## BaZrO3 (Pm-3m, powder): Sr fraction x in Ba1-xSrxZrO3 at which the room-temperature structure changes from cubic Pm-3m (lower x) to tetragonal I4/mcm (higher x)
Experimental results
value: 0.2 Sr fraction x